Mo0.8Rh0.2 is metallic, so its band gap is 0 eV.

CuRh₂Se₄ is a metal, with no band gap.

RhBi₂ is a metal, with no band gap.

What is the band gap of TaReSi? It has none, as it is a metal.

Re₂B has a band gap of 0 eV. It is a metal.

Re₂₄Sc₅ has a band gap of 0 eV. It is a metal.

ReBe₂₂ is a metal (Eg = 0 eV).

The accepted value for the band gap of ReSi1.75 is around 0.15 eV.

Bi₃Re₃O₁₁ is metallic, so its band gap is 0 eV.

What is the band gap of V₃Re₇? It has none, as it is a metal.